composition	value (experimental) [1/kbar]
C (P63/mmc): Logarithmic pressure derivative d ln(gamma1)/dP of graphite's interlayer band parameter gamma1, which sets the pi-band splitting at K (not a fundamental gap; graphite is a semimetal), from Landau-level transitions at pressures up to 2 kbar; positive means the splitting widens under compression; uncertainty 0.004 per kbar	0.024